Forbidden gap
- LaNbO4: 4.35 eV
- LaAg: 0 eV
- LaTiO3: 0.2 eV
- La3Sn5: 0 eV
- AgLa3GeS7: 2.5 eV
- LaSbSe2O: 1.0 eV
- AlLa3: 0 eV
- LaRhO3: 1.6 eV
- LiLa3GeS7: 3.02 eV
- CaLa2Ti3O10: 3.4 eV